Band gap
- Ba2As1.25Bi0.75Se5: 1.37 eV
- As: 0.3 eV
- LaOMnAs: 1.07 eV
- Ga0.6In0.4As: 0.9 eV